Experimental results

When Ba3ScInO5Cu2S2 (I4/mmm, diffuse reflectance) is measured, the band gap is 2.41 eV.